Rb
Band gap: 0 eV

RbZn4As3
Band gap: 0.58 eV